- Ba2MnWO6 (Fm-3m, powder, cubic double perovskite, for Mn, 2 K): ordered moment (experimental) 4.5 μB
- LiCoF4 (P21/c, powder, for Co, 2 K): ordered moment (experimental) 3.62 μB
- ErMn6Sn6 (P6/mmm, at 5 K, by neutron diffraction, on a single crystal, for Er): ordered moment (experimental) 8 μB
- Nd3Te4 (I-43d, powder, for Nd, 1.5 K): ordered moment (experimental) 2.4 μB
- CeMn2Ge1.6Si0.4 (I4/mmm, ThCr2Si2-type tetragonal, for Mn, 4 K): ordered moment (experimental) 2.95 μB
- Sc3In (P63/mmc, for Sc): ordered moment (experimental) 0.045 μB
- YMn6Ge6 (P6/mmm, for Mn, 2 K): ordered moment (experimental) 1.98 μB
- EuFe2P2 (I4/mmm, powder, for Eu): ordered moment (experimental) 6.6 μB
- LaMnSi2 (Cmcm, powder, for Mn, 2 K): ordered moment (experimental) 2.07 μB
- Ba2TmRuO6 (Fm-3m, at 10 K, by neutron diffraction, on a powder, for Tm): ordered moment (experimental) 1.91 μB
- Y2Fe17 (R-3m, powder, for Fe, 10 K): ordered moment (experimental) 2.23 μB
- CoBr2 (P-3m1, by neutron diffraction, for Co): ordered moment (experimental) 2.8 μB
- MnSeO3 (Pnma, powder, for Mn, 2.6 K): ordered moment (experimental) 4.64 μB
- FeAs (Pnma, taking the order as a simple spiral, at 4 K, by neutron diffraction, on a powder, for Fe): ordered moment (experimental) 0.5 μB
- Gd(CoB)2 (I4/mmm, for Gd): ordered moment (experimental) 6.4 μB
- LaCo2P2 (I4/mmm, powder, tetragonal ThCr2Si2-type, for Co): ordered moment (experimental) 0.44 μB